Experimental results

compound & method & elastic constant C11 [GPa] \\
\hline
Fe0.412Ni0.588 (Fm-3m) & experiment & 224 \\
CaF2 (Fm-3m, 300 K) & experiment & 165.1 \\
CdSe (P63mc) & experiment & 74.6 \\
YCu (Pm-3m) & experiment & 116 \\
ZnS (P63mc) & experiment & 122 \\
CaWO4 (I41/a, 1.5 K) & experiment & 152.3 \\
TeO2 (P43212, 303 K) & experiment & 55.75 \\
ZnS (F-43m, 300 K) & experiment & 104.6 \\
SnSe (Pnma, 300 K) & experiment & 82.5 \\
GaAs (F-43m, 300 K) & experiment & 118.8 \\
Ga2O3 (C2/m) & experiment & 242.8 \\
Na (Im-3m, 300 K) & experiment & 7.69 \\
MnCO3 (R-3c) & experiment & 224 \\
BaSO4 (Pnma) & experiment & 95.14 \\
SF6 (Im-3m, 221 K) & experiment & 3.41 \\
Fe84.59Ga15.4N0.01 (Im-3m) & experiment & 198.6 \\
RbBr (Fm-3m, 300 K) & experiment & 31.07 \\
AgCl (Fm-3m, at a low temperature, from ultrasonic speeds of sound, on a single crystal) & experiment & 75.8 \\
FeNi (Fm-3m) & experiment & 205.3 \\
Pb3MgNb2O9 (Pm-3m) & experiment & 149 \\
FeF2 (P42/mnm, 1.5 K) & experiment & 126.5 \\
GaSb (F-43m, 300 K) & experiment & 88.3 \\
YS (Fm-3m) & experiment & 250 \\
Gd (P63/mmc, 295 K) & experiment & 67.25 \\